| Crystal | Band gap (eV) |
|---|---|
| Eu2MnGe2S6O | 2.34 |
| Li4WO5 | 4.0 |
| Ho2O3 | 5.3 |
| Ba2ZnTeO6 | 3.52 |